The accepted value for the band gap of Cu2.03Zn1.04Ge0.66Si0.31Se4 is around 1.47 eV. NaCu2O2 (E_g = 2.25 eV) is a semiconductor. Another example is CuAlTe2, with a band gap of 2.06 eV. BiCuSO has a 1.07 eV band gap. With a band gap of 3.2 eV, Cu2MgSiS4 is a wide-gap material. Au3Cu is a metal, with no band gap. The conduction band of CuTeBr lies around 1.4 eV above its valence band. The band gap in CuCl amounts to around 3.4 eV. The accepted value for the band gap of BaScCuS3 is 2.06 eV. Cu2Te is a semiconductor. Its band gap is 1.04 eV.